Laboratory data

[measured] Ag (Fm-3m): Enthalpy of mixing of the disordered fcc Ag0.5Au0.5 solid solution (50 at.% Au) from pure solid Ag and Au, per atom of alloy; negative means exothermic mixing: value = -48 meV/atom
[measured] Rh (Fm-3m, 1100 K): Enthalpy of mixing of the disordered fcc alloy Rh0.75Pt0.25 (25 at.% Pt in Rh) from pure Rh and Pt at 1100 K, per atom of alloy. Negative means mixing releases heat: value = -21.3 meV/atom